| Crystal | Band gap (eV) |
|---|---|
| cerium sesquitelluride | 1.2 |
| CeFe9Si4 | 0 |
| CeCrB4 | 0 |
| cerium disilicide (CeSi2) | 0 |
| Ce5Si3 | 0 |
| CeRuSi | 0 |
| CeClO | 3.05 |
| CeInCu2 | 0 |
| Cs2NaLu0.995Ce0.005Br6 | 6.46 |
| CeAgSb2 | 0 |